Mg2In
Gap: 0 eV

NaInS1.5Se0.5
Gap: 2.89 eV